Experimental results

Researchers measured Ni0.3Zn0.7O (Fm-3m, 298 K) and found that its linear thermal expansion coefficient is 13 10⁻⁶/K.
When SrNdNiO4 (I4/mmm, 298 to 1273 K) is measured, the linear thermal expansion coefficient is 11 10⁻⁶/K.
Researchers measured Am (P63/mmc, along c, 295 K) and found that its linear thermal expansion coefficient is 6.2 10⁻⁶/K.
When Li (Im-3m, 295 K) is measured, the linear thermal expansion coefficient is 47 10⁻⁶/K.
When Bi2O3 (P-421c, nanostructure, along c, 295 to 723 K) is measured, the linear thermal expansion coefficient is 35 10⁻⁶/K.
When PdSn4 (Aea2, along c, 298 K) is measured, the linear thermal expansion coefficient is 28 10⁻⁶/K.
When V5Si3 (I4/mcm, polycrystal, in the basal plane, 298 to 1273 K) is measured, the linear thermal expansion coefficient is 9.3 10⁻⁶/K.
When Os (P63/mmc, polycrystal, 298 K) is measured, the linear thermal expansion coefficient is 5.1 10⁻⁶/K.
When TiO2 (P42/mnm, powder, rutile, 298 to 1673 K) is measured, the linear thermal expansion coefficient is 9.2 10⁻⁶/K.
When Co0.7Ni0.3Zr2 (I4/mcm, 303 to 573 K) is measured, the linear thermal expansion coefficient is 9 10⁻⁶/K.
Researchers measured TiO2 (P42/mnm, polycrystal, 293 K) and found that its linear thermal expansion coefficient is 7.5 10⁻⁶/K.
When Mg2SiO4 (Imma, powder, 293 K) is measured, the linear thermal expansion coefficient is 6.9 10⁻⁶/K.
When Ca5P3O12.89H0.89F0.09Cl0.04 (P63/m, along c, 295 to 1173 K) is measured, the linear thermal expansion coefficient is 14 10⁻⁶/K.
Researchers measured BaLiF2.8O0.1 (Pm-3m, 299.95 to 828.15 K) and found that its linear thermal expansion coefficient is 28 10⁻⁶/K.
Researchers measured GaAs (F-43m, 300 K) and found that its linear thermal expansion coefficient is 6 10⁻⁶/K.
When Al (Fm-3m, 293 K) is measured, the linear thermal expansion coefficient is 23 10⁻⁶/K.
Researchers measured PtSn4 (Ccce, along a, 298 K) and found that its linear thermal expansion coefficient is 12 10⁻⁶/K.
Researchers measured TaVO5 (Pnma, 293 to 873 K) and found that its linear thermal expansion coefficient is -3 10⁻⁶/K.
Researchers measured B6As (R-3m, powder, along c, 298 to 1280 K) and found that its linear thermal expansion coefficient is 5.3 10⁻⁶/K.
Researchers measured FeGe2 (I4/mcm, polycrystal, in the basal plane, 323 to 1050 K) and found that its linear thermal expansion coefficient is 17 10⁻⁶/K.
Researchers measured Al1.99Fe0.01SiO5 (P-1, along a, 301 to 1273 K) and found that its linear thermal expansion coefficient is 8.4 10⁻⁶/K.
Researchers measured LaCO3F (P-62c, powder, hexagonal bastnäsite, along c, 298 K) and found that its linear thermal expansion coefficient is 9.5 10⁻⁶/K.
Researchers measured GaP (F-43m, 300 K) and found that its linear thermal expansion coefficient is 4.9 10⁻⁶/K.
When Ag (Fm-3m, 298 K) is measured, the linear thermal expansion coefficient is 19 10⁻⁶/K.
Researchers measured Al1.996Fe0.004SiO5 (Pnnm, along c, 300 to 1273 K) and found that its linear thermal expansion coefficient is 2.8 10⁻⁶/K.
Researchers measured Al2SiO5 (P-1, powder, along b, 295 to 1473 K) and found that its linear thermal expansion coefficient is 7.4 10⁻⁶/K.
When Si (Fd-3m, polycrystal, 293 K) is measured, the linear thermal expansion coefficient is 2.7 10⁻⁶/K.
Researchers measured Be2.91Li0.09Al1.94Fe0.06Na0.01Si6O18 (P6/mcc, in the basal plane, 298 to 1038 K) and found that its linear thermal expansion coefficient is 2.7 10⁻⁶/K.
Researchers measured Cu3Sn (Pmmn, polycrystal, 295 to 493 K) and found that its linear thermal expansion coefficient is 18 10⁻⁶/K.
When PdSn4 (Aea2, along a, 298 K) is measured, the linear thermal expansion coefficient is 13 10⁻⁶/K.
Researchers measured CsP(HO2)2 (P21/m, powder, along b, 298 K) and found that its linear thermal expansion coefficient is 66 10⁻⁶/K.
When Mg (P63/mmc, hcp, 273 K) is measured, the linear thermal expansion coefficient is 25 10⁻⁶/K.